formula, source, value [1e-3 muB per U]
"UO2 (Fm-3m, film, 20.3 nm, 5 K): Field-induced (not ordered) total moment per U atom at 17 T and 5 K, field along [001], by XMCD, in a 20.3 nm (001) film strained +0.38% in plane (tensile) and -0.53% out of plane. M(H) is linear, with no ferromagnetism; the authors find the response independent of substrate strain", experimental, 297
"UO2 (Fm-3m, film, 18.3 nm, 5 K): Field-induced (not ordered) total moment per U atom at 17 T and 5 K, field along [001], by XMCD, in an 18.3 nm (001) film strained -0.60% in plane (compressive) and -0.33% out of plane. Error 10-15% (301 with the field in plane); M(H) is linear, with no ferromagnetism", experimental, 240